V2Zn3O8 is characterized by a band gap of 2.96 eV. The accepted value for the band gap of LiMgVO4 is 3.43 eV. The band gap of Cs2NaVCl6 (2.64 eV) is narrower than that of ScV0.3P0.7O4 (3.94 eV). V5Al8 has no band gap: it is a metal. The band gap of V2AlC is 0 eV, as it is metallic. PrV2Al20 is a metal ($E_g$ = 0 eV). Ca5Mg4(VO4)6 ($E_g$ = 2.59 eV) is a semiconductor. V3Al is metallic, so its band gap is 0 eV. The conduction band of Sr2V2O7 lies 2.97 eV above its valence band.